| Material | E_g (eV) |
|---|---|
| In2O3(ZnO)3 | 2.6 |
| ZnP2 (P41212) | 2.21 |
| ZnSnP2 (chalcopyrite) | 1.66 |
| NdZnAsO | 1.9 |